Laboratory data

compound & method & sublimation enthalpy [kJ/mol] \\
\hline
CH2O (Pna21, at 290 K, by extrapolation from two reported values) & experiment & 67.7 \\